Another example is Xe, with a bandgap of 9.3 eV. Bi2Mo0.94W0.06O6 is a semiconductor with a bandgap of around 2.56 eV. OsW has a bandgap of 0 eV. It is a metal. What is the bandgap of Sr₂CaWO₆? It is 3.6 eV. For WP₂, the bandgap is zero. For W₂C, the bandgap is zero. BiYWO₆ ($E_g$ = 2.71 eV) is a semiconductor. SnWO₄ (α) is a semiconductor. Its bandgap is 1.7 eV. The valence and conduction bands of MgWO₄ are separated by around 4.06 eV. The conduction band of CsTaWO₆ lies 3.5 eV above its valence band.